The band gap is 0.31 eV for Cu3SbSe4, 3.89 eV for CsCu2Br3, 1.5 eV for copper tantalum nitride (CuTaN2), 1.63 eV for EuScCuS3, 1.31 eV for Cu2.09Zn1.06Ge0.95Se4 and 1.55 eV for Cu2PbGeS4.